Band-gap energy
- lanthanum vanadium trioxide: 1.1 eV
- pentavanadium trisilicide: 0 eV
- LaVSb₃: 0 eV
- Rb₂LiVO₄: 3.8 eV
- copper(II) orthovanadate: 2.0 eV
- V₂GeN: 0 eV